Bandgap
- KCa2Fe4As4F2: 0 eV
- FeGa2.724Al0.276: 0.42 eV
- In2FeS4: 1.38 eV
- Ba2FeBiS5: 1.28 eV